Measured properties

| formula | value [GPa], measured |
|---|---|
| Y2O3 (Ia-3, nanostructure, C-type cubic to B-type monoclinic, 300 K): C-type to B-type on upstroke, onset | 14.4 |
| PbAl2Si2O8 (C2/c, monoclinic feldspar, 300 K): I2/c to P21/c, first order, bracketed 7.72-8.26 GPa | 8 |
| NiSi (Pnma, powder): pressure of the transition from Pnma (MnP type) to Pmmn, extrapolated to 0 K from the boundary measured at high temperature | 9.5 |
| Mg3Sb2 (P-3m1, powder, 295 K): Zero-pressure bulk modulus of trigonal Mg3Sb2, from a second-order Birch-Murnaghan fit (K' fixed at 4) of cell volume against hydrostatic pressure below the 7.8 GPa transition, at room temperature | 38 |
| CaFe2As2 (Fmmm, orthorhombic to collapsed tetragonal): onset of collapsed tetragonal phase at low temperature | 0.35 |
| V2Zn2O7 (C2/c, powder): Hydrostatic pressure at which alpha-Zn2V2O7 (C2/c) transforms, on compression at room temperature, to a monoclinic phase assigned to C2/m (beta type), taken where the new phase's diffraction peaks become dominant; they first appear at 0.36 GPa | 0.66 |
| Bi (Im-3m, Bi-III to Bi-V (body-centred cubic), 300 K): first appearance of Bi-V on compression from Bi-III | 8 |
| Na3SbS4 (I-43m, powder): Transition pressure on compression at which tetragonal Na3SbS4 turns into the cubic phase (displacive transition; the cubic phase is the one found above this pressure) | 2.9 |